compound & method & unit cell \\
\hline
Sb2Se3 (Pnma, powder, 300 K) & experiment & a = 11.788 Å, b = 3.979 Å, c = 11.635 Å \\
ZnC4O4N3H3 (Pca21, 123 K) & experiment & a = 14.268 Å, b = 4.571 Å, c = 10.746 Å, 11.68 Å³ per atom \\
CeCoGeH (P4/nmm) & experiment & a = 4.04 Å, c = 7.735 Å, 15.78 Å³ per atom \\
ZnAu3 (Cmce) & experiment & a = 16.65 Å, b = 5.585 Å, c = 5.594 Å, 16.26 Å³ per atom \\